The energy gap in ScP amounts to 1.1 eV. PdAuScAl is a metal (Eg = 0 eV). Sc6OsTe2 is a metal (Eg = 0 eV). What is the energy gap of ScAlAu2? It has none, as it is a metal. Sc2O3 is an insulator with an energy gap of about 6.0 eV. Another example is ScNbO4, with an energy gap of about 4.8 eV.